Band gap
- NdZnAsO: 1.9 eV
- As0.72P0.28: 0.17 eV
- Ga2.5As1.5Se1.5: 1.6 eV
- RuAs2: 0.8 eV